BiCuTeO and LaBi₂ClO₄ have band gaps of 0.4 and 2.79 eV, respectively.

KBiSe₂ (alloy) is a semiconductor with a band gap of 0.84 eV.

Cd₂BiVO₆ is a semiconductor whose band gap is 2.78 eV.